The energy gap is 2.5 eV in CsTl0.9Cl3, against 2.45 eV in Cs3Bi0.8Sb1.2Br9. Cs2SnGeBr6 has an energy gap of approximately 1.9 eV. What is the energy gap of CsTaN2? It is 2.2 eV. Cesium hexabromoplatinate is a semiconductor whose energy gap is about 1.88 eV. Cs2ZnGe3Se8 ($E_g$ = 2.31 eV) is a semiconductor.